Gap
- copper monoiodide (CuI): 3.0 eV
- sodium iodide (NaI): 5.9 eV
- CsIO2F2: 4.5 eV
- cesium germanium iodide: 1.6 eV
- SbI3(S8)3: 2.52 eV
- BiBr0.5I0.5: 0.1 eV
- tin(IV) iodate: 3.96 eV
- potassium hexaiodotellurate(IV): 1.38 eV
- PbSbO2I: 2.48 eV
- Ba1.764H2.529I: 3.1 eV